YbNi4As2 has a bandgap of 0 eV. It is a metal. YbPd is a metallic conductor, and has no bandgap. YbTe ($E_g$ = 1.8 eV) is a semiconductor. Yb has a bandgap of 0 eV. It is a metal. For YbCu2Si2, the bandgap is zero. Take the bandgap of CsYbZnS3 to be around 2.61 eV. Yb2O3 is a wide-gap material with a bandgap of approximately 4.9 eV. YbIn5Co is a metal, with no bandgap. Yb2S3 has a 2.38 eV bandgap. ZnYb2S4 has a 2.5 eV bandgap.